The band gap is 0.09 eV for TmSbPd, 0 eV for TmIn₃, 1.3 eV for CeTmS₃, 0 eV for UCu₂Ge₂, 0 eV for URhIn₅ and 0 eV for UMn₂.